{"formula": "MnTiO3 (R-3, at 10 K, by neutron diffraction, on a powder)", "source": "experimental", "direction of the moments": "along c"}
{"formula": "K2V3O8 (P4bm, by neutron diffraction)", "source": "experimental", "direction of the moments": "along c"}
{"formula": "Ag2FeO8RbV2 (P-3, at 1.5 K, by neutron diffraction, on a powder)", "source": "experimental", "direction of the moments": "in the basal plane"}
{"formula": "CoO4Sr2 (I4/mmm, from the magnetisation, on a film)", "source": "experimental", "direction of the moments": "along c"}
{"formula": "CeAuSb2 (P4/nmm, just above the Néel temperature, from the magnetic susceptibility, on a single crystal)", "source": "experimental", "direction of the moments": "along c"}
{"formula": "EuRh2As2 (I4/mmm, of the Eu moments, by magnetic susceptibility, on a single crystal, for Eu)", "source": "experimental", "direction of the moments": "in the basal plane"}
{"formula": "Ni3B2O6 (Pnnm, by magnetisation measurements, on a single crystal)", "source": "experimental", "direction of the moments": "along the 8.3 Å axis"}
{"formula": "Be13Gd (Fm-3c, in a spiral that propagates along c, below about 27 K, by neutron diffraction)", "source": "experimental", "direction of the moments": "perpendicular to c"}
{"formula": "HoCo2Ge2 (I4/mmm, of the Ho moments, by neutron scattering, on a polycrystal, for Ho)", "source": "experimental", "direction of the moments": "along c"}
{"formula": "As4U3 (I-43d, with each moment tilted slightly from it)", "source": "experimental", "direction of the moments": "along [111]"}
{"formula": "Cd2Os2O7 (Fd-3m, in an all-in/all-out pattern, at 160 K, by neutron diffraction, on a powder)", "source": "experimental", "direction of the moments": "along the local [111] axes"}
{"formula": "TmAgGe (P-62m, by magnetisation, on a single crystal)", "source": "experimental", "direction of the moments": "in the basal plane"}
{"formula": "Mn2Mo3O8 (P63mc, of the Mn moments, on a single crystal, for Mn)", "source": "experimental", "direction of the moments": "along c"}
{"formula": "Cu2Ge2Tb (I4/mmm, below 9.6 K, by magnetic x-ray scattering, on a single crystal)", "source": "experimental", "direction of the moments": "along [110]"}
{"formula": "N2PU2 (P-3m1, at 4 K, by neutron diffraction)", "source": "experimental", "direction of the moments": "along c"}
{"formula": "ErTi2Ga4 (I4/mmm, of the Er moments, by neutron diffraction, for Er)", "source": "experimental", "direction of the moments": "along c"}